For Ag2ZnGeS4, the band gap is 2.5 eV.

For Cu2MgSn3S8, the band gap is approximately 1.65 eV.

The band gap in Y6Ge2.5S14 amounts to around 1.71 eV.

PbTe0.45Se0.35S0.2's band gap is 0.34 eV.

Dy4GaSbS9 is a semiconductor whose band gap is around 2.58 eV.

BaScCuS3 possesses a band gap of around 2.06 eV.